CsHfCuS3 exhibits a band gap of 1.7 eV.

Cs2SnCl2.97Br3.03 is a wide-gap material. Its band gap is around 3.59 eV.

Cs3Bi1.2Sb0.8Br9 and CsEuBr3 have band gaps of 2.47 and 2.9 eV, respectively.

Cs2TeBr6 and CsSnCl1.5Br1.5 have band gaps of 2.2 and 2.26 eV, respectively.

Cs4PbBr6 has a wider band gap (3.9 eV) than Cs2NaVCl6 (2.64 eV).

What is the band gap of Cs2MgGe3Se8? It is approximately 2.04 eV.

With a band gap of about 2.4 eV, Cs2HgSe2(H2O)2 is a semiconductor.